Laboratory data

## CeRu4B4 (I41/acd)
Experimental results
unit cell: a = 7.47 Å, c = 15.06 Å

## Eu3Ga5 (Amm2)
Experimental results
unit cell: a = 15.33 Å, b = 4.58 Å, c = 11.02 Å, 24.2 Å³ per atom

## K2ReF6 (P-3m1)
Experimental results
unit cell: a = 5.88 Å, c = 4.61 Å, 15.3 Å³ per atom

## VCu3S4 (P-43m)
Experimental results
unit cell: a = 5.38 Å, 19.5 Å³ per atom

## LaAs2 (Cc, 295 K)
Experimental results
unit cell: 24.9 Å³ per atom

## NaLi2H4S2NO8 (C2, 173 K)
Experimental results
unit cell: 10.4 Å³ per atom

## KBiS2 (Fm-3m)
Experimental results
unit cell: a = 6.04 Å

## MoSeCl3 (C2/c, 293 K)
Experimental results
unit cell: 24.5 Å³ per atom

## GeTe (R3m, polycrystal, 295 K)
Experimental results
unit cell: a = 4.16 Å, c = 10.67 Å

## C12H18N4O6U (P-1, 173 K)
Experimental results
unit cell: 9.9 Å³ per atom

## Zn3Fe8NiO16 (Fd-3m)
Experimental results
unit cell: a = 8.38 Å

## Pb3P2S8 (P213, cubic acentric Pb3P2S8, 300 K)
Experimental results
unit cell: a = 10.93 Å

## C6N6O3 (P21, 293 K)
Experimental results
unit cell: a = 6.09 Å, b = 7.5 Å, c = 9.3 Å

## Li2Ni12P7 (P-6)
Experimental results
unit cell: a = 9.04 Å, c = 3.58 Å, 12.1 Å³ per atom

## Sr2ZnS3 (Pnma, powder)
Experimental results
unit cell: a = 8.46 Å, b = 4.07 Å, c = 16.4 Å

## BaCu2S2 (Pna21, 293 K)
Experimental results
unit cell: a = 9.25 Å, b = 10.35 Å, c = 4.04 Å, 19.3 Å³ per atom

## LiGdS2 (Fm-3m, 293 K)
Experimental results
unit cell: a = 5.53 Å

## CrF4 (C2/c)
Experimental results
unit cell: 12.4 Å³ per atom

## CHN2O6 (P21/c, 173 K)
Experimental results
unit cell: 11.4 Å³ per atom

## LiBiF6 (R-3)
Experimental results
unit cell: a = 5.18 Å, c = 13.99 Å, 13.6 Å³ per atom

## Ba6Cu11F34 (P-1)
Experimental results
unit cell: 13.7 Å³ per atom

## RbTe (Pbam, powder)
Experimental results
unit cell: b = 11.15 Å

## NaSb3F10 (P63)
Experimental results
unit cell: a = 8.29 Å, c = 7.6 Å, 16.1 Å³ per atom

## AlH5C6P2O6 (P21/c, 295 K)
Experimental results
unit cell: 10.5 Å³ per atom

## Fe3W3C (Fd-3m)
Experimental results
unit cell: a = 11.09 Å

## Zn(IO3)2 (P21, powder, monoclinic, c setting, 300 K)
Experimental results
unit cell: a = 5.46 Å, b = 10.95 Å, c = 5.13 Å

## GePt (Pnma)
Experimental results
unit cell: a = 5.72 Å, b = 3.7 Å, c = 6.08 Å, 16.1 Å³ per atom

## Y2SiCO7 (P-1)
Experimental results
unit cell: 11.3 Å³ per atom

## Zr0.98Sc1.05Al5.98 (Pm-3m)
Experimental results
unit cell: a = 4.09 Å

## YbMg2Bi2 (P-3m1, powder, CaAl2Si2 type, trigonal, 300 K)
Experimental results
unit cell: a = 4.73 Å, c = 7.66 Å

## HC4NCl2O2 (P43212, 298 K)
Experimental results
unit cell: a = 5.55 Å, c = 38.41 Å, 14.8 Å³ per atom

## GeS2 (Fdd2)
Experimental results
unit cell: a = 11.66 Å, b = 22.34 Å, c = 6.86 Å, 24.8 Å³ per atom